The band-gap energy is 1.66 eV for HfS1.2Se0.8 and 1.5 eV for Tl₂S₅.